| Crystal | Band-gap energy (eV) |
|---|---|
| Cs3Bi1.34Sb0.66Br9 | 2.49 |
| Cs₂BiAgBr₆ | 2.19 |
| Rb₂SnBr₃Cl₃ | 3.14 |
| Cs2NaY0.997Ce0.003Br6 | 6.16 |
| Re₆S₈Br₂ | 1.7 |
| H₄Pb₃C₄Br₄O₄ | 3.71 |